It takes 1.2 eV to lift an electron across the band gap of FeZnMo₃O₈. CeFe₄P₁₂ is characterized by a band gap of around 0.13 eV. The band gap of Fe₅Si₃ is 0 eV, as it is metallic. Fe₃Si₅Y₂ has a band gap of 0 eV. It is a metal.